Reported measurements

formula, source, elastic constant C44 [GPa]
Ni2MnGa (Fm-3m), lab-measured, 103